Reported measurements

compound & method & formation enthalpy [kJ/mol] \\
\hline
Zr2Al3 (Fdd2) & experiment & -270 \\
Ti2Cu3 (P4/nmm) & experiment & -46.8 \\
LiNbO3 (R3c, powder, rhombohedral, 298 K) & experiment & -1342 \\
Ca3N2 (Ia-3, powder) & experiment & -439.7 \\
RuO2 (P42/mnm, 298 K) & experiment & -305.1 \\
K2GeF6 (P-3m1, at 298 K, by solution calorimetry) & experiment & -2603 \\
AlCl3 (C2/m, 298.15 K) & experiment & -704.3 \\
BaH2 (Pnma, 298.15 K) & experiment & -178.7 \\
MnMoO4 (C2/m, 298 K) & experiment & -1190 \\
MnH2Cl2O (Pnma, 298 K) & experiment & -789.6 \\
SmH2 (Fm-3m) & experiment & -223.8 \\
GeBi4Te7 (P-3m1, powder, 298 K) & experiment & -231.7 \\
NbB2 (P6/mmm, 298 K) & experiment & -247 \\
Mg2Cu (Fddd, powder) & experiment & -26.4 \\
InNi3 (P63/mmc, at 298 K) & experiment & -47.1 \\
MoAlB (Cmcm, ceramic, layered orthorhombic MoAlB, 298 K) & experiment & -132 \\